Laboratory data

- BiSI (Pnma, 298 K): standard entropy (measured) 141.1 J/(mol K)
- Mn7SiO12 (I41/acd, powder, braunite, 298 K): standard entropy (measured) 416.4 J/(mol K)
- In (I4/mmm, 298.15 K): standard entropy (measured) 57.8 J/(mol K)
- Al2SiO5 (Pnnm, 298.15 K): standard entropy (measured) 91.36 J/(mol K)